Experiment gives Ti0.798Zr0.268Al0.934 (P4/mmm) a unit cell of c = 4.109 Å.
Experiments find that AgI3O8 (I-4, 293 K) has a unit cell of a = 8.128 Å, c = 23.46 Å, 16.15 Å³ per atom.
Experiment gives Sr3F3BiS3 (C2/m, 293 K) a unit cell of a = 7.193 Å, b = 12.469 Å, c = 10.645 Å.
Experiments find that Nd2CoPtO6 (P21/c, powder) has a unit cell of a = 5.442 Å, b = 5.697 Å.
Experiment gives BaNd2PtO5 (P-4b2) a unit cell of a = 6.757 Å, c = 5.912 Å, 15.00 Å³ per atom.
Experiment gives MnBi2Te4 (R-3m) a unit cell of a = 4.334 Å, c = 40.91 Å, 31.69 Å³ per atom.
Experiments find that C11H11O2 (P-1, 296 K) has a unit cell of 9.62 Å³ per atom.
Experiment gives CsBa2Nb3O10 (P4/mmm) a unit cell of a = 3.977 Å, c = 15.579 Å, 15.40 Å³ per atom.
Experiments find that K2SbSO4F3 (P212121) has a unit cell of a = 5.601 Å, b = 9.072 Å, c = 14.18 Å, 16.38 Å³ per atom.
Experiment gives RbCeSe2 (R-3m, powder, alpha-NaFeO2 type delafossite, 300 K) a unit cell of a = 4.395 Å, c = 23.786 Å.
Experiment gives CeSn3 (Pm-3m) a unit cell of a = 4.711 Å, 26.14 Å³ per atom.
Experiments find that La4CoMg (F-43m) has a unit cell of a = 14.284 Å.